MgAlB4 is a metal, with no bandgap. Another example is RbZn2BO3Cl2, with a bandgap of approximately 6.26 eV. Take the bandgap of Cs3BAs2 to be around 1.8 eV. GdRh3B has no bandgap: it is a metal.